| Material | Band gap (eV) |
|---|---|
| KBiSe2 (alloy) | 0.84 |
| Bi1.5Sb0.5YO4Cl | 2.1 |
| Bi2Te1.6S1.4 | 0.2 |
| BiAgOS | 1.5 |
| BiPd | 0 |
| BiTeBr | 0.62 |
| Bi2TeO5 | 3.21 |
| BiOBr | 2.75 |
| SrBi2Ta2O9 | 4.0 |
| Hg4BiSe2Cl5 | 2.53 |